| composition | bulk modulus [GPa], experimental |
|---|---|
| CeAu2Si2 (I4/mmm, 295 K) | 112 |